- Sn (Fd-3m, film): Bowing parameter b of the direct zone-centre gap of diamond-cubic Sn(1-x)Ge(x), where the gap lies b*x*(1-x) below the straight line between alpha-Sn (fixed at -0.413 eV) and Ge (0.796 eV); fitted to Ge-rich films only, x above about 0.94, near room temperature: value (experimental) 2.46 eV
- SiC (P63mc, 4-layer polytype): Depth below the conduction band minimum of the electron trap Ci4, which appears in n-type 4H-SiC after Cl implantation (700 keV, 5e9 cm-2) and annealing at 1800 degC. The authors find Cl involvement plausible but unproven, possibly as a complex of Cl on a C site with a Si vacancy: value (experimental) 1.06 eV
- LaMnO3 (Pnma, film, 295 K): Peak energy (not the absorption onset) of the lowest, high-spin intersite Mn eg-eg optical band at room temperature in a film with about 8% La vacancies (Mn/La = 1.09); it lies lower than the 1.65 eV of a Mn-deficient film (Mn/La = 0.92) in the same study: value (experimental) 0.95 eV
- In2Ag2GeSe6 (Cc, 77 K): Height above the valence-band top of the native acceptor level tentatively assigned to silver vacancies, from the impurity photoconductivity peak at 77 K (±0.02 eV; as-grown crystal, vacancy concentration not measured): value (experimental) 0.5 eV
- SbSI (Pnma, powder): Approximate band gap at which Sb1-xBixSI levels off for Bi fractions x above about 0.5, after a fast, non-linear fall from 1.9 eV in pure SbSI: value (experimental) 1.5 eV
- In2Se3 (P61, film, 673 K): Approximate rise of the band-gap critical-point energy of gamma-(In1-xGax)2Se3 films at 400 degC as Ga replaces In from x = 0 to x = 0.45 (positive means a wider gap; from a fit over six compositions): value (experimental) 0.14 eV
- NbFeSb (F-43m, powder): Approximate height above the valence band maximum of an empty in-gap impurity band formed by native defects in nominally stoichiometric p-type NbFeSb (positive = above the valence band edge). The defect was not identified; the authors suggest Fe interstitials as a possible origin: value (experimental) 0.03 eV
- Ag (Fm-3m, interface, (111) face): magnitude of work function decrease from clean Ag(111) on adsorption of the first NaCl bilayer: value (experimental) 0.65 eV